The energy gap of CuTh₂ is 0 eV, as it is metallic. What is the energy gap of ThRh₃? It has none, as it is a metal. What is the energy gap of AuTh₂? It has none, as it is a metal. Th is a metal, with no energy gap. ThTl₃ has no energy gap: it is a metal. The energy gap of SeTh is 0 eV, as it is metallic.